Measured properties

## LiFeO2 (I41/amd): Néel temperature of cation-ordered tetragonal γ-LiFeO2 (antiferromagnetic below it, paramagnetic above), from the transition seen in the magnetic susceptibility
Experimental results
value: 295 K

## FeCo2Ge (Fm-3m, polycrystal): Ferromagnetic Curie temperature of Co2FeGe with 1 Co atom in 8 replaced by Mn (Co1.75Mn0.25FeGe); 981 K is listed without Mn
Experimental results
value: 995 K

## Mn2Au5 (C2/m): Néel temperature of Au5Mn2, below which the Mn spins order as a collinear antiferromagnet whose magnetic cell equals the chemical cell (four Mn atoms)
Experimental results
value: 353 K

## MnO2 (Fd-3m, powder): Curie-Weiss temperature of spinel-type λ-MnO2 with residual lithium (Li0.10MnO2), fitted above 125 K; negative means net antiferromagnetic coupling between Mn spins; uncertainty 4 K
Experimental results
value: -104 K

## Ba2NiAg2(SeO)2 (I4/mmm, powder): Néel temperature of Ba2NiO2Ag2Se2, below which the high-spin (S = 1) Ni2+ moments order as a G-type antiferromagnet (neighbouring spins antiparallel within each NiO2 plane)
Experimental results
value: 130 K

## GeTe (R3m, polycrystal): Ferroelectric (polar rhombohedral to cubic) transition temperature of undoped GeTe, the zero-In reference point of a series doped with In as In2Te3
Experimental results
value: 683 K

## GaN (P63mc): Temperature at which wurtzite GaN transforms to the rocksalt structure on heating under a pressure of 42 GPa
Experimental results
value: 1420 K

## CoBr2 (P-3m1, film, 1 layer): Curie temperature of the in-plane ferromagnetic order in a single CoBr2 layer on Au(111) (approximate)
Experimental results
value: 14 K

## Al2CuO4 (Fd-3m, nanostructure): Approximate spin-glass freezing temperature (peak in zero-field-cooled magnetization at 100 Oe) of CuAl2O4 with 50% of the Cu replaced by Fe (Fe0.5Cu0.5Al2O4)
Experimental results
value: 15 K

## SrRuO3 (Pnma): ferromagnetic Curie temperature of bulk orthorhombic (Pnma) SrRuO3
Experimental results
value: 160 K

## HfFe6Ge6 (P6/mmm, powder): Approximate spin-reorientation temperature of antiferromagnetic HfFe6Ge6 (not the Néel temperature): on cooling below it, a fraction of the Fe moments cants away from the c axis
Experimental results
value: 100 K

## MnBi (P63/mmc): Temperature at which the ferromagnetic order of MnBi vanishes on heating; the loss is abrupt and comes with decomposition into paramagnetic Mn1.08Bi and Bi, so it is a lower limit on the true Curie temperature
Experimental results
value: 630 K